Reported measurements

H3C5N2ClO2 (P1, 100 K) | measured | unit cell 11.50 Å³ per atom
Sc0.5Lu0.5AuSn (F-43m) | measured | unit cell a = 6.491 Å
SrP2H4O6 (P-1) | measured | unit cell 11.73 Å³ per atom
SrH18O10 (P4/ncc, 100 K) | measured | unit cell a = 8.99 Å, c = 11.534 Å, 8.04 Å³ per atom
C22H12N2O2S (P-1, 173 K) | measured | unit cell 10.21 Å³ per atom
Al1.998Fe0.002SiO5 (Pnma) | measured | unit cell c = 7.486 Å
YAl2Si2 (P-3m1) | measured | unit cell a = 4.195 Å, c = 6.581 Å, 20.06 Å³ per atom
Gd0.8Ce0.2Ni3 (R-3m) | measured | unit cell a = 4.981 Å, c = 24.495 Å